Band gap
- Na₂Ca₂(CO₃)₃: 6.05 eV
- Ca₃Fe₂Cl₂O₅: 2.08 eV